| Crystal | $E_g$ (eV) |
|---|---|
| Ca2ZnN2 | 1.6 |
| MgSnN2 | 2.3 |
| LaWN3 | 1.2 |
| SrLiAl3N4 | 4.7 |
| BaSrTa2(NO2)2 | 1.95 |
| Zn0.51Ga0.49N0.49O0.51 | 2.65 |
| NH4Zn2BO3Cl2 | 6.53 |
| Cu(NCS)2 | 1.3 |
| Zr3N4 (I-43d) | 1.6 |
| ZnGeGaN3 | 3.03 |